KSc(SeO3)2 exhibits a band gap of approximately 5.4 eV.

ScSi has no band gap: it is a metal.

ScPt2 is metallic, so its band gap is 0 eV.

Sc is metallic, so its band gap is 0 eV.

Ba3Sc0.5In1.5O5Cu2S2 possesses a band gap of about 2.09 eV.

Eg(SrScCuS3) = 2.24 eV.

NiSc2 is a metal, with no band gap.

ScPd2Sn has a band gap of 0 eV. It is a metal.

The band gap in ScTlS2 amounts to approximately 1.51 eV.

For BaSr2Sc2Cu2S2O5, Eg = 3.21 eV.